How wide is the band gap in Zn2BHO4? It's 5.33 eV.

Another example is ZnCd2Se3, with a band gap of 1.99 eV.

For Zn2Te3O8, E_g = 3.75 eV.

Ag0.5In0.5ZnS2 (E_g = 1.95 eV) is a semiconductor.

For Zn0.4Mg0.6WO4, the band gap is about 4.76 eV.

Cu2.09Zn1.06Ge0.95Se4 is characterized by a band gap of about 1.31 eV.